With a band gap of approximately 1.13 eV, PbSb2S4 is a semiconductor.

BaZrS3 is a semiconductor with a band gap of around 1.81 eV.